| Crystal | Eg (eV) |
|---|---|
| KBiS₂ (alloy) | 1.23 |
| C₁₄H₈S₂ | 3.25 |